Values from experiment

Measurements on Na2ZnSn2S6 (Fdd2, 293 K) yield a unit cell of a = 12.95 Å, b = 23.58 Å, c = 7.29 Å, 25.3 Å³ per atom.
By experiment, one obtains for In5Se5Cl (P21/m) a unit cell of 26.2 Å³ per atom.
By experiment, one obtains for Mn2SiO4 (Pnma) a unit cell of a = 10.6 Å, b = 6.26 Å, c = 4.9 Å, 11.6 Å³ per atom.
Measurements on BaFe2As2 (Fmmm, 100 K) yield a unit cell of a = 5.57 Å, b = 5.61 Å, c = 12.96 Å, 20.3 Å³ per atom.
By experiment, one obtains for Nd11Ni4In9 (Cmmm, polycrystal) a unit cell of a = 14.73 Å.
Measurements on Ba3V2P6H6O24 (R-3c, 298 K) yield a unit cell of a = 9.42 Å, c = 36.95 Å, 11.5 Å³ per atom.
Measurements on B10H11C3 (Pnn2, 173 K) yield a unit cell of a = 11.49 Å, b = 11.69 Å, c = 6.9 Å, 9.6 Å³ per atom.
By experiment, one obtains for Yb2CdSe4 (Fd-3m) a unit cell of a = 11.53 Å.
By experiment, one obtains for SmCuW2O8 (P-1) a unit cell of 12.8 Å³ per atom.
Measurements on ZrSiTe (P4/nmm) yield a unit cell of a = 3.7 Å, c = 9.51 Å.
Measurements on Mn0.2Co0.8Sb2O4 (P42/mbc, 300 K) yield a unit cell of a = 8.53 Å, c = 5.94 Å.
By experiment, one obtains for C7H6N2O8 (C2, 293 K) a unit cell of 10.3 Å³ per atom.
By experiment, one obtains for PrIr2Zn20 (Fd-3m, cubic CeCr2Al20-type) a unit cell of a = 14.27 Å.
By experiment, one obtains for C6H7ON3 (P212121, 298 K) a unit cell of a = 3.87 Å, b = 10.48 Å, c = 15.86 Å, 9.5 Å³ per atom.
By experiment, one obtains for PdSb (P63/mmc, powder) a unit cell of a = 4.08 Å, c = 5.59 Å.
Measurements on Ca5Si2C2O13 (P21/c) yield a unit cell of 12.8 Å³ per atom.